Table 1. Band gap of some solids
Material	E_g (eV)
Th₂C₃	0
SrC₆	0
YPt₂B₂C	0
CF0.5	2.2
C (diamond)	5.47
W₂C	0
C₆Li	0
C₂₂H₁₈NPCuI	2.3
Ti₂SC	0
Zr₂SeC	0